The band gap in CuSbS2 amounts to 1.5 eV. Li3CuO3 is characterized by a band gap of 0.88 eV. U3Cu3Sn4 is a metal (Eg = 0 eV). Rb2Gd4Cu4S9 has a band gap of around 1.94 eV.